Ba2Sb2O2S3 is known to have a bandgap of 2.78 eV.

For Cu3NaSn2O6, the bandgap is approximately 2.2 eV.